Some typical values of the band-gap energy are 1.65 eV for La2SnSe5, 0 eV for Rh3La7, 0 eV for LaMg2, 2.53 eV for LaFS0.81Se0.19, 2.4 eV for KCuLa2S6, 1.5 eV for CuLaPbS3, 3.67 eV for La4Ge3S6O6, 3.5 eV for Na2La2Ti3O10, 0 eV for La7Ni3 and 0 eV for LaIn3.